TmVO4 possesses an energy gap of 3.7 eV. The energy gap of V3As is 0 eV, as it is metallic. V3PN is a metallic conductor, and has no energy gap. What is the energy gap of VTa3S6? It has none, as it is a metal. With an energy gap of approximately 3.66 eV, Lu0.5Yb0.5VO4 is a wide-gap material. Pb5(VO4)3Cl is characterized by an energy gap of 2.99 eV.